The valence and conduction bands of niobium pentaiodide are separated by 1.0 eV.

BiOBr0.625I0.375 is known to have an energy gap of about 1.84 eV.